Experimental results

Researchers measured Gd4C2Br3 (Pnma) and found that its unit cell is a = 10.844 Å, b = 3.73 Å, c = 20.361 Å, 22.88 Å³ per atom.
Researchers measured AuPd (Fm-3m) and found that its unit cell is a = 3.98 Å.